| composition | value [muB per V atom], lab-measured |
|---|---|
| V2CoO4 (Fd-3m): Spin plus orbital moment per V atom in Co1.21V1.79O4 (Co on 10.5% of V sites), from XMCD in 0.5 T; negative means antiparallel to the field and to the tetrahedral Co moment; uncertainty 0.12 | -0.84 |
| BaVSe3 (P63/mmc): Ordered moment per V atom along the easy c axis (the V chains) in the ferromagnetic state of a single crystal, uncertain by 0.2 muB. The hexagonal crystal is orthorhombically distorted in the ordered state | 0.6 |